Values from experiment

- SmMn2Ge0.4Si1.6 (I4/mmm, 1.5 K): saturation moment per atom (measured) 0.318 μB
- URhSi (Pnma, 1.5 K): saturation moment per atom (measured) 0.1667 μB
- MnCoGe (Pnma, orthorhombic TiNiSi-type): saturation moment per atom (measured) 1.287 μB
- CrBr3 (R-3): saturation moment per atom (measured) 0.7725 μB